Ba2CuSi2O7 (P-421m) by measurement -> unit cell a = 8.284 Å, c = 5.313 Å, 15.19 Å³ per atom
HfCo2Sn (Fm-3m, polycrystal) by measurement -> unit cell a = 6.216 Å
LiSi3Pd (I4mm) by measurement -> unit cell a = 4.12 Å, c = 10.475 Å, 17.78 Å³ per atom
H3CO3 (P21/c, 100 K) by measurement -> unit cell 8.73 Å³ per atom